Europium orthosilicate is a semiconductor. Its gap is 2.5 eV. BaSrZnWO6 has a 3.5 eV gap. Sr2CeIrO6 is a narrow-gap material with a gap of around 0.3 eV. It takes around 2.81 eV to lift an electron across the gap of Bi2InTaO7. For Bi2Ga4O9, E_g = 2.75 eV. LiIn(IO3)4's gap is 4.27 eV.